Experimental results

Experiment gives Yb2O3 (Ia-3, 273 to 1566 K) a linear thermal expansion coefficient of 8.4 10⁻⁶/K. Experiment gives Co0.7Ni0.3Zr2 (I4/mcm, 303 to 573 K) a linear thermal expansion coefficient of 9 10⁻⁶/K. Experiment gives MgO (Fm-3m, powder, 300 K) a linear thermal expansion coefficient of 11.2 10⁻⁶/K. Experiments find that Si (Fd-3m, 300 K) has a linear thermal expansion coefficient of 2.616 10⁻⁶/K. Experiment gives Co0.6Ni0.4Zr2 (I4/mcm, 303 to 573 K) a linear thermal expansion coefficient of 9 10⁻⁶/K. Experiment gives C6H14N4O6 (Pnma, along a, 295 K) a linear thermal expansion coefficient of 14 10⁻⁶/K. Experiments find that Al2O3 (R-3c, polycrystal, 293 K) has a linear thermal expansion coefficient of 5.5 10⁻⁶/K. Experiment gives Al1.036Ni0.916Pt0.046 (Pm-3m, 293 to 473 K) a linear thermal expansion coefficient of 13.5 10⁻⁶/K.